Band-gap energy
- La2O2SO4: 5.3 eV
- LaCuOTe: 2.31 eV
- LaZn3P3: 0.4 eV
- LaGaS2O: 3.0 eV